The band gap of LaOs2 is 0 eV, as it is metallic.

La3Ir4Sn13 is a metal (Eg = 0 eV).

For LaMg3, the band gap is zero.

The conduction band of SrLa2Ti3O10 lies 3.14 eV above its valence band.